Table 7. Band gap of some solids
Material	Eg (eV)
Li₄CdSn₂S₇	2.59
LiGa₂Ir	0
lithium manganese oxide	1.2
LiVCuO₄	2.15
lithium hexatitanate	3.52
Li₂BaSnS₄	3.07